Table 4. Band gap of some solids
Material	Eg (eV)
ytterbium monotelluride	1.8
NdCuTeO	2.26
bismuth telluride (Bi₂Te₃)	0.15
SiBiTe₃	0.25
Bi0.3Sb1.7Te3	0.2
Cd₃In₂Te₆	1.16